formula	melting point (experimental) [K]
HCCl3 (Pnma)	210
PbMoO4 (I41/a, powder)	1338
Ag3PO4 (Fm-3m)	1122
BaBr2 (Pnma)	1130
Cs3AuP2Se8 (Cc, powder)	751
Ru (P63/mmc)	2607
SrF2 (Fm-3m)	1736
PbWO4 (I41/a)	1396
SrSiO3 (C2/c)	1853
Er2S3 (P21/m, polycrystal)	1935
BaGeO3 (P212121)	1560
Y4Al2O9 (P21/c)	2293